In₂Au is a metal (E_g = 0 eV). For AuAl, the band gap is zero. Ce₃Sb₄Au₃ exhibits a band gap of 0.07 eV. Au₂Bi is a metallic conductor, and has no band gap.